| Compound | $E_g$ (eV) |
|---|---|
| barium lithium fluoride | 9.8 |
| Ba2Bi3 | 0 |
| BaCd2P2 | 1.46 |
| barium iridate (BaIrO3) | 0.15 |